Values from experiment

AgBr (Fm-3m) by measurement -> unit cell a = 5.772 Å, 24.04 Å³ per atom
K2In12Se19 (R-3) by measurement -> unit cell a = 13.852 Å, c = 35.19 Å, 29.53 Å³ per atom
NdFeO3 (Pnma, 293 K) by measurement -> unit cell a = 5.589 Å, b = 7.762 Å, c = 5.449 Å, 11.82 Å³ per atom
KAsF6 (R-3) by measurement -> unit cell a = 7.39 Å
C3H7O2N (P212121, 295 K) by measurement -> unit cell a = 5.784 Å, b = 6.043 Å, c = 12.337 Å, 8.29 Å³ per atom
HfTe5 (Cmcm, powder, 10 K) by measurement -> unit cell a = 3.964 Å, b = 14.443 Å, c = 13.684 Å
Pb9Cl2O8F16 (R-3, 150 K) by measurement -> unit cell a = 7.356 Å, c = 37.734 Å, 16.84 Å³ per atom
Mg1.28Ni0.72SiO4 (Pnma, 295 K) by measurement -> unit cell b = 5.951 Å
MgGeH12O6F6 (P21/c) by measurement -> unit cell 10.17 Å³ per atom
NaGdS2 (R-3m, 293 K) by measurement -> unit cell a = 4.013 Å, c = 19.919 Å, 23.16 Å³ per atom
MnH13C6O8 (P21/m, 295 K) by measurement -> unit cell 10.11 Å³ per atom
Cs2RbBiF6 (Fm-3m) by measurement -> unit cell a = 9.72 Å, 22.96 Å³ per atom
TbCrO4 (I41/a, powder) by measurement -> unit cell a = 5.032 Å, c = 11.374 Å
BaLu2CuO5 (Pnma) by measurement -> unit cell a = 12.034 Å, b = 5.6 Å, c = 7.04 Å, 13.18 Å³ per atom
MnP2H11C3NO8 (P-1, 293 K) by measurement -> unit cell 8.97 Å³ per atom
SrCu3Ti4O12 (Im-3, ceramic, cubic double perovskite) by measurement -> unit cell a = 7.405 Å
LiGaSi2O6 (P21/c, 150 K) by measurement -> unit cell 10.04 Å³ per atom
SiSe2 (Ibam) by measurement -> unit cell a = 5.998 Å
H2 (P63/mmc) by measurement -> unit cell a = 3.783 Å
ReH12C4NO4 (P21/m, 296 K) by measurement -> unit cell 9.61 Å³ per atom
C7H6CuN4 (Cmcm, 298 K) by measurement -> unit cell a = 8.894 Å, b = 12.185 Å, c = 7.284 Å, 10.96 Å³ per atom
BaTiO3 (R3m) by measurement -> unit cell a = 5.657 Å, c = 6.957 Å, 12.85 Å³ per atom
C6H10Br2N2Pt (P21/c, powder) by measurement -> unit cell a = 10.049 Å, b = 9.24 Å, c = 11.497 Å
NiI2 (C2/m) by measurement -> unit cell a = 6.765 Å, b = 3.919 Å
Al3Sc0.55Y0.45 (Pm-3m) by measurement -> unit cell a = 4.164 Å
CaAl2Si2O8 (P-1) by measurement -> unit cell 12.85 Å³ per atom
LuSeO3F (P21/c, 100 K) by measurement -> unit cell a = 6.484 Å, b = 6.813 Å, c = 7.058 Å
UH6C2Se2NO8 (P21/c, 193 K) by measurement -> unit cell 11.87 Å³ per atom
As3Pb2ClO6 (Pnma) by measurement -> unit cell a = 19.51 Å, b = 5.368 Å, c = 8.189 Å, 17.87 Å³ per atom
Y3Pd20P6 (Fm-3m, polycrystal) by measurement -> unit cell a = 12.125 Å
TiClO (Pmmn) by measurement -> unit cell c = 8.06 Å
Cs2KCoF6 (Fm-3m, powder) by measurement -> unit cell a = 8.97 Å